Measured properties

According to lab measurements, CeH3CSO7 (P43, 296 K) has a unit cell of a = 7 Å, c = 11.78 Å, 11.1 Å³ per atom.